Band gap
- CuInSnSe4: 0.71 eV
- samarium cuprate: 1.2 eV
- Cu3LuS3: 1.5 eV
- CuRhO2: 1.9 eV
- KZrCuSe3: 0.9 eV
- Cu(OH)Cl: 2.4 eV